Experimental results

| formula | value [at.% Pd], experimental |
|---|---|
| Ti3Al (P63/mmc): Maximum equilibrium solubility of Pd in alpha2 Ti3Al, as a share of all atoms, from Ti-Al-Pd phase-diagram studies (temperature and the site of Pd not stated); beyond it a Pd-rich second phase forms | 2.5 |